{"formula": "NiO (Fm-3m, 78 K): Antiferromagnetic exchange constant J2 between next-nearest Ni neighbours (180° Ni-O-Ni path), fitted to spin waves at 78 K; energy J Si·Sj per pair with S = 1, positive favouring antiparallel spins", "source": "measured", "value [meV]": 19.01}
{"formula": "C (P63/mmc, film, 5 layers, 30 K): Fermi level minus Dirac-point energy in graphene whose top layer has 0.20 at.% N, about 90% of it substitutional; positive means electron doping, and the undoped sample gives 0 (a band shift, not a gap: no gap opening was seen)", "source": "measured", "value [meV]": 190}
{"formula": "CdTe (F-43m): Hole activation energy in As-doped CdTe, attributed to the acceptor level of As on a Te site, measured upward from the valence-band maximum (± 2 meV; dilute doping, 1e16 to 1e17 cm-3 acceptors)", "source": "measured", "value [meV]": 74}
{"formula": "CsCoCl3 (P63/mmc): Antiferromagnetic exchange constant J between neighbouring Co along the c-axis chains, for H = 2J Σ[SzSz + ε(SxSx + SySy)] with effective spin 1/2 and ε = 0.145; positive J favours spins alternating from one Co plane to the next", "source": "measured", "value [meV]": 6.37}